In the laboratory, Bi(TeBr2)2 (P-1) shows a unit cell of a = 7.26 Å, b = 7.737 Å, c = 9.018 Å.

In the laboratory, Na2NiH8S2O12 (P21/c, 294 K) shows a unit cell of 9.82 Å³ per atom.

According to lab measurements, C14H12O8S4 (P-1, 100 K) has a unit cell of a = 6.867 Å, b = 7.878 Å, c = 8.434 Å.

In the laboratory, C14H14B2N2O12Pt (P-1, 173 K) shows a unit cell of 10.03 Å³ per atom.